BaFe₂S₃ is a narrow-gap material whose band gap is 0.16 eV.

CaFe₄Sb₁₂ is a metal ($E_g$ = 0 eV).

Rubidium fluoride (RbF) possesses a band gap of about 10.3 eV.

Magnesium fluoride (MgF₂) is an insulator with a band gap of 12.2 eV.